The bandgap in zirconium(IV) silicate (ZrSiO₄) amounts to approximately 6.5 eV.

Zn₃Pb₃TeP₂O₁₄ possesses a bandgap of about 4.9 eV.

What is the bandgap of cadmium osmate (Cd₂Os₂O₇)? It is approximately 0.08 eV.

What is the bandgap of rhenium trioxide? It has none, as it is a metal.